LaOCuS
Energy gap: 3.1 eV

lanthanum oxyiodide
Energy gap: 4.82 eV

LaRh3
Energy gap: 0 eV

Sr0.97La0.03TiO3
Energy gap: 3.12 eV

LaPd2Si2
Energy gap: 0 eV

La(CoB)2
Energy gap: 0 eV

La0.92Bi1.08S3
Energy gap: 0.98 eV

La7Pd3
Energy gap: 0 eV

LaBS3
Energy gap: 3.18 eV

SrLaCuS3
Energy gap: 1.86 eV